Band gap
- (NH4)2PtI6: 1.36 eV
- BaPd(IO3)4: 1.97 eV
- sodium iodide: 5.9 eV
- copper iodide (CuI): 3.0 eV
- rubidium hexaiodoplatinate(IV) (Rb2PtI6): 1.33 eV
- Tl2TeI6: 1.47 eV
- AgH3C4IN: 2.92 eV
- BiI0.3Br0.7: 0.2 eV
- Ge38Sb8I8: 1.16 eV
- rubidium iodide (RbI): 6.1 eV